Reported measurements

compound	unit cell (measured)
C4H10 (P21/c, powder, 65 K)	a = 5.708 Å, b = 5.174 Å, c = 7.87 Å
CsPb2Cl1.77Br3.23 (I4/mcm)	a = 8.364 Å, c = 15.14 Å